The bandgap in NaCu2O2 amounts to about 2.25 eV.

AgIn(WO4)2's bandgap is approximately 3.12 eV.